Nd2SO2 is a wide-gap material. Its band gap is 4.28 eV. NdMo6S8 is a metal ($E_g$ = 0 eV). The band gap of Nb0.875Ti0.125 is 0 eV, as it is metallic. Nb8Cu2O21's band gap is around 1.65 eV. The band gap in CuNb2O6 amounts to around 1.9 eV. What is the band gap of NbSiAs? It has none, as it is a metal.